Ce3Sn has no band gap: it is a metal. Ce2Zn17 is a metallic conductor, and has no band gap. Ce2SiS5's band gap is 2.34 eV. CeCoGe2 has a band gap of 0 eV. It is a metal. Ce4Si3S12 (Eg = 2.38 eV) is a semiconductor. The accepted value for the band gap of Cd0.37Zn0.63Se is around 2.23 eV. CdCl2 is characterized by a band gap of 6.4 eV. With a band gap of 1.75 eV, Cu2CdGeS2.4Se1.6 is a semiconductor. The valence and conduction bands of Cd0.9Zn0.1Te are separated by approximately 1.57 eV. For Sr2CdTeO6, Eg = 3.8 eV.